Table 9. Bandgap of some solids
Material	$E_g$ (eV)
CaPtIn₂	0
Ca₂ZnN₂	1.6
Ca₂Os₂O₇	0.24
Ca₅Bi₂(NH)₂	0.94
Ca₃GeO	0.8
CsCa₂Nb₃O₁₀	3.65
CaAl₂Si₂	0
CaCuO₂	1.5
KCa₂Fe₄As₄F₂	0
CaTa₂O₆	4.0